CeB2Rh2C is a metallic conductor, and has no bandgap. Rh2Y3 is metallic, so its bandgap is 0 eV. LaRh3 has a bandgap of 0 eV. It is a metal. $E_g$(AgRhO2) = 1.7 eV.